Some typical values of the energy gap are 0 eV for CoS₂, 0 eV for UCoGa, 0 eV for Co₃Sn₂S₂ and 0 eV for C₂CoTh.